Laboratory data

Experiments find that KGeNO (Pca21) has a unit cell of a = 5.738 Å, b = 8.053 Å, c = 5.217 Å.

Experiment gives FeSe (P4/nmm, 295 K) a unit cell of a = 3.773 Å, c = 5.522 Å, 19.66 Å³ per atom.

Experiments find that HoCuSi (P6/mmm) has a unit cell of c = 3.68 Å.

Experiment gives H0.5VO2 (Fdd2, doped, orthorhombic O2) a unit cell of a = 9.428 Å, b = 8.931 Å, c = 5.765 Å.

Experiment gives As2PbS4 (Pnma) a unit cell of a = 7.89 Å, b = 4.19 Å, c = 19.62 Å, 23.16 Å³ per atom.

Experiments find that YbMg2 (P63/mmc) has a unit cell of a = 6.234 Å, c = 10.1 Å, 28.33 Å³ per atom.

Experiment gives CaO (Fm-3m, 300 K) a unit cell of a = 4.811 Å, 13.92 Å³ per atom.

Experiment gives PrAgAs2 (Pnma) a unit cell of a = 21.073 Å, b = 4.017 Å, c = 4.078 Å, 21.57 Å³ per atom.

Experiments find that HfCoSn (P-62c) has a unit cell of a = 7.131 Å, c = 7.054 Å.

Experiment gives C2H4ON8 (P-1, 298 K) a unit cell of 9.30 Å³ per atom.

Experiment gives Li3RuO4 (P2/c, 293 K) a unit cell of 8.96 Å³ per atom.

Experiment gives CoO (Fm-3m, powder, rocksalt, 300 K) a unit cell of a = 4.259 Å.

Experiments find that NdMnO3 (Pnma, 295 K) has a unit cell of a = 5.837 Å.

Experiment gives C20H14CdN4O8 (P-1, 100 K) a unit cell of 11.39 Å³ per atom.

Experiment gives Mn2O3 (Ia-3) a unit cell of a = 9.415 Å, 10.43 Å³ per atom.

Experiment gives NaTiF4 (Pbcn) a unit cell of a = 4.976 Å, b = 5.755 Å, c = 11.07 Å, 13.21 Å³ per atom.

Experiment gives AsSe (P21/c) a unit cell of 26.63 Å³ per atom.

Experiments find that KFeS2O8 (C2/m) has a unit cell of 13.74 Å³ per atom.

Experiments find that Zn3P2 (P42/nmc) has a unit cell of a = 8.079 Å, c = 11.397 Å, 18.59 Å³ per atom.

Experiment gives CuFe1.6Co0.4Ge2 (Pmma, 295 K) a unit cell of a = 4.986 Å, b = 3.956 Å, c = 6.759 Å.

Experiments find that Rb2TaCuS4 (Fddd) has a unit cell of a = 5.598 Å, b = 13.512 Å, c = 23.854 Å, 28.19 Å³ per atom.

Experiment gives Mg3P2H44O30 (P-1) a unit cell of 8.44 Å³ per atom.

Experiment gives CeFeGe3 (I4mm) a unit cell of a = 4.332 Å, c = 9.955 Å.

Experiments find that Cs5GeP3 (Pnma) has a unit cell of a = 14.311 Å, b = 5.994 Å, c = 15.618 Å, 37.21 Å³ per atom.